| Material | Band gap (eV) |
|---|---|
| Bi₄MoWO₁₂ | 2.59 |
| Mo₂Re | 0 |
| NaNO₂ | 3.14 |
| GaN | 3.4 |
| Zn₂PN₃ | 3.7 |
| Ca₅Bi₂(NH)₂ | 0.94 |
| Sr₃BiN | 0.89 |
| V₂GeN | 0 |
| Y₃Si₅N₉O | 4.0 |
| Zr₃N₄ (I-43d) | 1.6 |